The valence and conduction bands of Cs2AgF4 are separated by around 2.2 eV.

Another example is BaZnBO3F, with a band gap of 5.56 eV.

PrSF has a band gap of 2.6 eV.

Silver subfluoride has a band gap of 0 eV. It is a metal.